KOs2O6 is a metal (Eg = 0 eV). Y3Os8B6 is a metal, with no band gap. For IrOs3, the band gap is zero. Os3Th7 has no band gap: it is a metal. B2OsSc is metallic, so its band gap is 0 eV. CeOs2 is a metal, with no band gap.